For B₁₂Y, the band gap is zero. The band gap of Os₂Y is 0 eV, as it is metallic. Yttrium aluminium garnet's band gap is 6.5 eV. Y₃Pd has no band gap: it is a metal.